Reported measurements

AlFeCo2 (Fm-3m, film, 25 nm): Saturation magnetostriction coefficient λ of a randomly oriented polycrystalline Co2FeAl film: slope of the induced in-plane uniaxial anisotropy constant against (3/2)(σxx − σyy), under non-equibiaxial piezoelectric strain and uniaxial bending up to ±0.47 GPa (not biaxial strain of a (110) crystal). Positive means the more tensile direction becomes the easy axis by measurement -> value 15 1e-6 (dimensionless)